Ba(CuSe)2 is a semiconductor. Its bandgap is 1.63 eV.

Consider Ba2AsSbSe5, which has a bandgap of around 1.43 eV.

For Ba8Si46, the bandgap is zero.

BaNi2As2 is a metallic conductor, and has no bandgap.